The accepted value for the bandgap of CuGa0.25In0.75Se2 is 1.13 eV.

With a bandgap of around 1.9 eV, GaInP₂ is a semiconductor.

For Na₃InP₂, the bandgap is approximately 1.37 eV.

CuIn₅S₈ possesses a bandgap of 1.3 eV.